Reported measurements

[measured] AlGaAs2 (F-43m): Depth of the excited state of the deep donor below the L conduction-band minimum (positive = below L) in Si-doped AlxGa1-xAs, constant for 0.20 < x < 0.55 and so holding at x = 0.5; dilute doping: value = 106 meV
[measured] CrB2 (P6/mmm, 5 K): Exchange constant times spin, J3*S, between third Cr neighbours in the (0001) plane (5.94 A apart), from measured magnons of the cycloidal state; H = sum of J Si.Sj, positive favours antiparallel spins; uncertainty 0.079 meV: value = 1.965 meV
[measured] Nb3CrS6 (P6322, 8 K): Heisenberg exchange constant J1 between nearest Cr neighbours within a Cr plane of CrNb3S6 (6 neighbours at 5.74 A), from a J1-J2-J3 plus easy-plane anisotropy fit to measured spin waves with S = 3/2; negative means ferromagnetic (parallel spins favoured): value = -0.37 meV
[measured] MgO (Fm-3m): Activation energy (uncertainty 27 meV) of the spin relaxation of neutral interstitial muonium in MgO above about 250 K. Muonium is a light analogue of interstitial H, not H itself; the authors suggest this is the barrier for converting from the cube-centre interstitial site to a metastable bound configuration: value = 236 meV
[measured] ZnTe (P63mc, nanostructure, 295 K): Band gap of wurtzite ZnTe (2.297 eV) minus that of zinc blende ZnTe, at room temperature; positive means wurtzite has the wider gap, so changing wurtzite to zinc blende narrows the gap by this amount: value = 37 meV
[measured] CdTe (F-43m, 4.2 K): Photon energy of the zero-phonon luminescence line inside the gap from dilute Ta on the Cd site (internal d-d transition 1E to 3A2 of Ta3+, not a band gap), at 4.2 K with about 5e16 to 5e18 Ta per cm3; the source also prints it as 5892 cm-1, which would be 730.5 meV: value = 736.5 meV
[measured] Si (Fd-3m, 79 K): Approximate fall in energy of the band-to-band photoluminescence peak of silicon at 79 K as boron rises from 1.4e19 to 1.1e20 cm^-3; positive means a redshift. It is the net of gap narrowing and the opposing valence-band filling, so it is smaller than the gap narrowing itself: value = 10 meV
[measured] Cr4InCuSe8 (F-43m, powder): Third-neighbour Cr-Cr exchange J3a in CuInCr4Se8, which couples spins of the same sublattice, fitted to measured diffuse neutron scattering (H = sum over bonds of J Si.Sj; positive is antiferromagnetic; uncertainty 0.1 meV): value = 0.1 meV
[measured] SiO2 (P3121): Energy barrier for an isolated interstitial Li+ ion to hop along the c-axis channel of alpha-quartz (positive, saddle point above the stable site; uncertainty 43 meV; average of two Arrhenius slopes): value = 178 meV
[measured] CdTe (F-43m): Ionisation energy of the acceptor formed by Ag on the Cd site in CdTe (height of its level above the valence band maximum, dilute doping): value = 107.85 meV
[measured] WSe2 (P63/mmc, film, 1 layer, 10 K): Indirect band gap of single-layer WSe2 grown in the distorted octahedral 1T' structure instead of the trigonal prismatic 1H structure: value = 129 meV
[measured] Si (Fd-3m): Ground-state binding (ionization) energy of the substitutional In acceptor in Si, i.e. its level above the valence-band top, from the onset of continuum infrared absorption at liquid-helium temperature: value = 155.58 meV
[measured] GaP (P63mc, nanostructure, 4 K): Redshift (positive means lower energy) of the sharp near-band-edge bound-exciton photoluminescence lines of wurtzite GaP at 6% uniaxial tensile strain along the c axis, relative to the unstrained wire. The lines come from localized states and do not follow the fundamental gap: value = 250 meV
[measured] Cu (Fm-3m, surface, (111) face, fcc, 300 K): work function change relative to clean Cu(111), minimum at about 0.6 ML Pd: value = -250 meV
[measured] SiC (P63mc, 6-layer polytype): Depth below the conduction-band edge of the second of three deep acceptor-like oxygen-related levels in O-implanted 6H-SiC; dilute O, structure not identified and possibly a complex rather than isolated O on a C site: value = 560 meV
[measured] AlGaAs2 (F-43m): Ionisation depth of the deep donor's ground state below the L conduction-band minimum (positive = below L) in Si-doped AlxGa1-xAs near x = 0.55, the Al-rich end of a range over which it falls from 225 meV near x = 0.20; dilute doping: value = 175 meV
[measured] GaAs (F-43m, film): Height of the 1S3/2 ground level of the isolated carbon acceptor (dilute C on the As site) above the valence band edge of GaAs: value = 26.5 meV
[measured] MnTe (P63/mmc, polycrystal, 150 K): Incipient magnon (spin-wave) gap opened at the zone centre of MnTe by a nominal 0.3% Li, at 150 K; the lowest magnon of undoped MnTe is ungapped: value = 3.6 meV
[measured] SiC (R3m, 15-layer polytype, 77 K): Ga acceptor ionization energy (level above the valence-band top) in 15R-SiC, for the shallower of the two hexagonal-like Si sites; dilute Ga, about 1e18 cm-3; +/-2 meV: value = 282 meV
[measured] CuI (F-43m, film, 300 K): Spin-orbit splitting of the valence band top (E0+Δ0 peak minus E0 peak) in zincblende CuBrxI1-x once all I is replaced by Br (x = 1); it falls almost linearly with Br content to this value from 660 meV in pure CuI: value = 150 meV
[measured] InAgTe2 (I-42d): Depth below the conduction band minimum of the shallower of two donor levels (about 9 and 28 meV) found from electrical data on AgInTe2; the pair is ascribed to the Te vacancy and the In-on-Ag antisite, named in that order, without an explicit one-to-one assignment: value = 9 meV
[measured] InP (F-43m, film): Approximate low-temperature band-gap narrowing (positive means a gap below the disordered GaInP alloy's) of a (001) (GaP)2/(InP)2 superlattice, n = 2; the sample also had a growth-induced lateral composition modulation (42 to 56% In, 200 Å period) that an ideal superlattice lacks: value = 130 meV
[measured] PbSe (Fm-3m, film, 295 K): Increase of the room-temperature band gap of PbSe when 6% of Pb is replaced by Ge (alloy minus PbSe, annealed epitaxial films): value = 21 meV
[measured] Si (Fd-3m, film, (001) face): Confinement splitting of the conduction-band minimum in the thinnest Si(001) membranes (under 2 nm): the fourfold in-plane valleys lie this far above the twofold out-of-plane valleys (zero in bulk): value = 260 meV
[measured] ZnTe (P63mc, nanostructure, 295 K): Band gap of wurtzite ZnTe minus that of zinc-blende ZnTe at room temperature. Positive means wurtzite's gap (2.297 eV) is the wider, so the gap narrows by this amount on going from wurtzite to zinc blende: value = 37 meV
[measured] Te (P3221): Binding energy of the shallow Bi acceptor in tellurium, measured upward from the valence band edge (approximate, dilute doping): value = 1.4 meV
[measured] GaAs (F-43m): Binding energy of the dilute Be acceptor in GaAs (level above the valence-band top): value = 28.4 meV
[measured] CoSb3 (Im-3, polycrystal): Depth of the Ni donor level below the conduction band edge of CoSb3, with 0.5% of the Co replaced by Ni: value = 13.8 meV
[measured] SiC (R3m, 15-layer polytype, 77 K): Ga acceptor ionization energy (level above the valence-band top) in 15R-SiC, for the deeper of the two hexagonal-like Si sites; dilute Ga, about 1e18 cm-3; +/-2 meV: value = 300 meV
[measured] Zr2Co (I4/mcm, polycrystal): Energy of the low-lying optical phonon, as the main Einstein term fitted to the measured lattice heat capacity, in Zr2Co with 20% of the Co replaced by Ni (8.74 meV without Ni): value = 8.16 meV
[measured] CrB2 (P6/mmm, 5 K): Exchange constant times spin, J5*S, between fifth Cr neighbours in the (0001) plane (8.91 A apart), from measured magnons of the cycloidal state; H = sum of J Si.Sj, negative favours parallel spins; uncertainty 0.122 meV: value = -1.216 meV
[measured] TiO2 (P42/mnm, 29.3 K): Thermal activation energy for a neutral (S = 1) oxygen vacancy in rutile to release one electron to the conduction band and become singly ionised, i.e. depth of the 0/+ donor level below the conduction band edge (positive = inside the gap); dilute limit, estimated from the decay temperature, range 50 to 75 meV: value = 63 meV